YHg3 is a metallic conductor, and has no band gap.

B2OsY is a metal ($E_g$ = 0 eV).

TeY has a band gap of 0 eV. It is a metal.

For Y4O4Se2.83, $E_g$ = 1.28 eV.

The accepted value for the band gap of CuYO2 is about 3.5 eV.

For CoIn8Y2, the band gap is zero.